- BaTiO3 (Amm2, powder): Temperature of the ferroelectric rhombohedral to ferroelectric orthorhombic (Amm2) transition with 10% of Ba replaced by Sr; the same as the -80 degC of undoped BaTiO3 by DSC in the same study: value (measured) -80 degC
- MnAlCu2 (Fm-3m, polycrystal): Chemical order-disorder temperature between the L21 (Heusler) and B2 orders in Cu2MnAl with 20% of the Mn replaced by Cu (20 at.% Mn, 25 at.% Al); 644 degC in the stoichiometric alloy: value (measured) 635 degC
- GaFe3 (Fm-3m, polycrystal): Ferromagnetic Curie temperature (approximate) of the D03 phase of Fe3Ga with about half of the Ga replaced by Ge (12.5 at.% Ge); the temperature itself, not a shift: value (measured) 500 degC
- VO2 (P42/mnm, nanostructure): Temperature of the structural (metal-insulator) transition between rutile VO2, stable above it, and the V-V dimerised monoclinic M1 phase, with no Zr (undoped reference of a Zr-doped series): value (measured) 68.6 degC
- VO2 (P42/mnm, film): Insulator-to-metal transition temperature (V-V paired monoclinic to rutile) on heating, in a film with on average 1% of V replaced by Ta (40.3 degC on cooling); lowered from 62-66 degC on heating in comparable undoped films: value (measured) 53.9 degC
- LaNbO4 (I41/a, polycrystal, 96% dense): Temperature of the monoclinic (fergusonite) to tetragonal (scheelite) structural transition with 20% of Nb replaced by As; tetragonal above it (495 degC undoped): value (measured) 156 degC
- AlFe3 (Fm-3m, polycrystal): D03 to B2 order-order transition temperature on heating of Al-rich Fe3Al (28 at.% Al) with 4 at.% Cr (Fe-28Al-4Cr); the temperature itself, not a shift: value (measured) 540 degC
- VO2 (P42/mnm, film): Temperature below which metallic rutile VO2 orders into the V-V dimerised monoclinic semiconductor (mean of heating and cooling), nominally undoped reference film of a Ge-doping series (0.1 ± 0.1 at.% Ge): value (measured) 66.3 degC